Laboratory data

As measured, EuAg (Pnma) is found to have a unit cell of a = 8.037 Å, b = 4.764 Å, c = 6.258 Å, 29.95 Å³ per atom.